Values from experiment

## Ca7CuPt2O12 (C2)
Lab-measured results
unit cell: 12.37 Å³ per atom

## Na2CoH4(SeO5)2 (P-1)
Lab-measured results
unit cell: a = 5.929 Å, b = 7.208 Å, c = 5.551 Å

## PH3O4 (P21/c, 295 K)
Lab-measured results
unit cell: 10.04 Å³ per atom

## Co3TeO6 (C2/c, 292 K)
Lab-measured results
unit cell: 11.28 Å³ per atom

## BaLi2Si (Pmmn)
Lab-measured results
unit cell: a = 4.682 Å, b = 6.74 Å

## La0.8Y0.2Cu2 (P6/mmm, 300 K)
Lab-measured results
unit cell: a = 4.331 Å, c = 3.76 Å

## Sr2CrSbO6 (C2/m, powder, 295 K)
Lab-measured results
unit cell: b = 5.578 Å

## Nb2Al3Pd (P63/mmc)
Lab-measured results
unit cell: a = 5.099 Å, c = 8.339 Å